Some typical values of the forbidden gap are 0 eV for tungsten diphosphide, 1.7 eV for SnWO4 (α), 9.3 eV for xenon (Xe), 1.7 eV for YBa2Cu3O6, 0 eV for Y3Ru4Ge13, 2.88 eV for Y3GaS6, 0 eV for Y2Co17, 0 eV for Tl3Y, 6.6 eV for YGG (Y3Ga5O12) and 0 eV for yttrium dicarbide (YC2).